The valence and conduction bands of BaTiS3 are separated by around 0.3 eV.

For MnTa4S8, the band gap is zero.

Another example is K10Zn4Ge4S17, with a band gap of about 3.34 eV.

Another example is CaAl2S4, with a band gap of 4.63 eV.

SrTb2S4 has a wider band gap (2.88 eV) than La5Ti2AgS5O7 (2.2 eV).